K2ZnTe2
Band gap: 3.0 eV

Cs1.96K0.04AgBiBr6
Band gap: 1.75 eV

KInSn2S6
Band gap: 2.17 eV

K2Cu2Sn2Se6
Band gap: 1.04 eV

K2Zn3Se4
Band gap: 3.0 eV

KFe2As2
Band gap: 0 eV